Forbidden gap
- CsPbBr2.7Cl0.3: 2.36 eV
- Cs5P5Se12: 2.17 eV
- cesium auride (CsAu): 2.5 eV
- caesium chloride (CsCl): 8.3 eV